Band gap
- PbSe: 0.27 eV
- PbBr2: 4.23 eV
- PbSeO3: 3.17 eV
- PbTa4O11: 3.8 eV
- PbI2: 2.32 eV
- LiPd2Ge: 0 eV